Pt₃Te₄ is a metal, with no band gap. For Cr₂Ge₂Te₆, the band gap is 0.6 eV.